Rb₄GeP₄S₁₂ is a semiconductor whose forbidden gap is approximately 3.0 eV.

The conduction band of InAs0.76P0.24 lies 0.61 eV above its valence band.

In₃As₂P possesses a forbidden gap of 0.7 eV.

Ca₂Cu₆P₅ has no forbidden gap: it is a metal.

SrFe₂P₂ is a metal (Eg = 0 eV).

Tantalum monophosphide is metallic, so its forbidden gap is 0 eV.